RbVO3 is a wide-gap material whose band gap is approximately 3.1 eV.

The accepted value for the band gap of VI3 is 0.7 eV.

Ca3V2O8 is characterized by a band gap of approximately 3.55 eV.

The valence and conduction bands of EuV2BiO8 are separated by about 2.64 eV.

With a band gap of around 2.1 eV, FeVO4 is a semiconductor.

Zn3Pb3TeV2O14 has a 3.68 eV band gap.

Cs2LiVO4 (E_g = 3.7 eV) is a wide-gap material.

V3Ge is a metal, with no band gap.

GeV4S8 (F-43m) has a 0.3 eV band gap.

With a band gap of around 3.1 eV, CsVO3 is a wide-gap material.